Reported measurements

According to lab measurements, Cs3Fe2Cl9 (P63/mmc, powder, hexagonal, for Fe, 1.6 K) has an ordered moment of 4.2 μB. According to lab measurements, Li2MgMn3O8 (P4332, powder, cation-ordered cubic spinel, for Mn, 1.8 K) has an ordered moment of 3 μB. According to lab measurements, TbCrO4 (I41/a, at 2 K, by neutron diffraction, on a powder, for Tb) has an ordered moment of 9 μB. According to lab measurements, RbFeS2 (C2/c, for Fe) has an ordered moment of 1.8 μB. According to lab measurements, PrFeO3 (Pnma, powder, for Fe, 8 K) has an ordered moment of 4.1 μB. According to lab measurements, TmNi2B2C (I4/mmm, give or take 0.14, taking the spin-density wave as square, at a low temperature, by neutron diffraction, on a polycrystal, for Tm) has an ordered moment of 3.8 μB. In the laboratory, UTeAs (I4/mmm, at liquid helium temperature, by neutron diffraction, for U) shows an ordered moment of 1.6 μB. In the laboratory, Tb3Co3.25Al0.75 (Cmcm, for Tb, 1.5 K) shows an ordered moment of 8.5 μB.